composition	unit cell (lab-measured)
KCdAu3C6N6 (P312, 205 K)	a = 6.811 Å, c = 8.267 Å, 19.53 Å³ per atom
Ca5VN5 (Pbcm, 295 K)	a = 6.037 Å, b = 16.615 Å, c = 6.782 Å, 15.46 Å³ per atom